Values from experiment

composition	unit cell (lab-measured)
Pb7Cl2F12 (P-6)	a = 10.267 Å, c = 3.984 Å, 17.32 Å³ per atom
SnSe1.998Cl0.002 (P-3m1)	a = 3.811 Å, c = 6.133 Å
NaH8C3PO6 (P21/c, 150 K)	9.50 Å³ per atom
Ba2ZnB6O12 (P-1)	12.31 Å³ per atom
EuPb3 (Pm-3m)	a = 4.918 Å
Cs2AgF4 (I4/mmm, powder, 295 K)	a = 4.59 Å, c = 14.213 Å
KNa2Si12B3O30 (P6/mcc)	a = 10.253 Å, c = 13.503 Å, 12.81 Å³ per atom
Cs2AgCl3 (Pnma)	a = 13.19 Å, b = 4.57 Å, c = 13.74 Å, 34.51 Å³ per atom
Na3CaMg3AlF14 (R-3m)	a = 7.161 Å, c = 17.594 Å, 11.84 Å³ per atom
LiNb0.4Ta0.6O3 (R3c)	a = 5.147 Å, c = 13.798 Å
Lu0.25Y0.75CrO4 (I41/amd)	a = 7.095 Å, c = 6.241 Å
BaZrF6 (P21/c)	14.20 Å³ per atom
Ti0.88Ta0.12 (P6/mmm)	a = 4.625 Å, c = 2.833 Å
Mg3Pd (P63cm, 293 K)	a = 7.987 Å, c = 8.422 Å, 19.39 Å³ per atom
Cu5Sn2S7 (C2, powder, 293 K)	a = 12.058 Å, b = 5.406 Å, c = 8.503 Å
H10SO8 (P-421c)	a = 7.482 Å, c = 6.353 Å, 9.36 Å³ per atom